What is the band gap of KCl? It is approximately 8.5 eV. Another example is K₂PtI₆, with a band gap of 1.36 eV. KHg₂ has no band gap: it is a metal. Consider KBiSe₂ (alloy), which has a band gap of about 0.84 eV. The conduction band of KYGeS₄ lies 3.15 eV above its valence band. Going from KSb to Na0.2K0.8AsSe2, the band gap rises from 0.9 eV to 2.07 eV. Ir₂Sc is a metal ($E_g$ = 0 eV). Ir₂Y₃ is a metal, with no band gap. In₃Ir is a metallic conductor, and has no band gap.